The band gap is 1.8 eV for Cu2BaSnSeS3, 2.59 eV for Li4CdSn2S7, 3.65 eV for BaSn(PO4)2, 3.76 eV for SrSn(PO4)2, 2.16 eV for K2Sn2S8, 0 eV for Pd3Sn2, 2.9 eV for Sn3O4, 2.2 eV for K2CdSnS4, 1.9 eV for BaMnSnS4 and 2.1 eV for CsSnBr2Cl.